Measurements on UCoGe (Pnma, orthorhombic TiNiSi type, 0 K) yield a saturation moment per atom of 0.016 μB.
By experiment, one obtains for UAlPt (P-62m) a saturation moment per atom of 0.46 μB.
Measurements on MnPtSi (Pnma, powder, 1.8 K) yield a saturation moment per atom of 0.9667 μB.
By experiment, one obtains for Fe1.6Co1.4Si (Fm-3m, 1.8 K) a saturation moment per atom of 1.438 μB.
Measurements on Mn2IrSn (I-4m2, inverse tetragonal Heusler, 1.8 K) yield a saturation moment per atom of 0.375 μB.
By experiment, one obtains for MnCu2SnS4 (I-42m, 1.4 K) a saturation moment per atom of 0.5875 μB.
By experiment, one obtains for CuCoPt6 (Pm-3m, 5 K) a saturation moment per atom of 0.35 μB.
By experiment, one obtains for MnCo0.625Fe1.375Ge (Fm-3m, 5 K) a saturation moment per atom of 0.9325 μB.
By experiment, one obtains for MnSn(BO3)2 (R-3, powder, 1.8 K) a saturation moment per atom of 0.502 μB.
By experiment, one obtains for Fe0.5Pd0.5 (Fm-3m) a saturation moment per atom of 1.604 μB.
By experiment, one obtains for Fe0.657Co0.339Al0.004 (Im-3m, 5 K) a saturation moment per atom of 2.364 μB.
By experiment, one obtains for Ni0.889Cr0.111 (Fm-3m, 5 K) a saturation moment per atom of 0.0415 μB.
Measurements on TbMgNi2Co2 (F-43m, 10 K) yield a saturation moment per atom of 1.023 μB.
Measurements on NaGdS2 (R-3m, in the basal plane) yield a saturation moment per atom of 1.725 μB.
By experiment, one obtains for Ba2La2Co(TeO6)2 (R-3, powder, 1.3 K) a saturation moment per atom of 0.1105 μB.
By experiment, one obtains for Ga2.79Ge0.21Fe (P42/mnm) a saturation moment per atom of 0.034 μB.
By experiment, one obtains for Ni (Fm-3m) a saturation moment per atom of 0.62 μB.
By experiment, one obtains for Co1.7Sn (P63/mmc, 10 K) a saturation moment per atom of 0.1185 μB.
By experiment, one obtains for Mn1.8Fe1.2Sn (P63/mmc, 5 K) a saturation moment per atom of 1.101 μB.
Measurements on CdCr2S4 (Fd-3m, 4.5 K) yield a saturation moment per atom of 0.8286 μB.
By experiment, one obtains for YCo12B6 (R-3m) a saturation moment per atom of 0.2837 μB.
Measurements on EuIrAl4Si2 (P4/mmm, tetragonal ordered KCu4S3-type, 2 K) yield a saturation moment per atom of 0.875 μB.
Measurements on La0.7Sr0.3MnO3 (R-3c, perovskite) yield a saturation moment per atom of 0.74 μB.
By experiment, one obtains for Fe2.875V0.125Ge (P63/mmc, hexagonal DO19, 5 K) a saturation moment per atom of 1.47 μB.